For GaTe0.65Se0.35, the band gap is approximately 1.8 eV. The valence and conduction bands of HfS1.2Se0.8 are separated by approximately 1.66 eV.